Table 7. Band gap of some solids
Material	$E_g$ (eV)
YCuTe2	0.6
Cu3TiO4	2.15
La2CuSbS5	2.06
Cu3Cd2In3S8	1.43
Cu0.665Ga0.635Ge0.36S2	2.28
MnCu2GeSe4	1.48